Reported measurements

As measured, MoOPO4 (P4/n, give or take 1, along c, from the magnetic susceptibility, on a single crystal) is found to have a Curie-Weiss temperature of -6 K.
FeSc2S4 (Fd-3m, from the magnetic susceptibility, on a polycrystal) was studied experimentally, and its Curie-Weiss temperature equals -45 K.
Gd2Be2GeO7 (P-421m, from a fit between 20 and 300 K, by magnetic susceptibility, on a powder) was studied experimentally, and its Curie-Weiss temperature equals -3 K.
Ba2MnTeO6 (Fm-3m, from the magnetic susceptibility, on a powder) was studied experimentally, and its Curie-Weiss temperature equals -168 K.